[experimental] GaN (P63mc, nanostructure): Near-band-edge photoluminescence peak of heavily Mg-doped GaN (3.3% Mg by XPS), red-shifted from 3.43 eV in the undoped sample grown the same way: value = 3.39 eV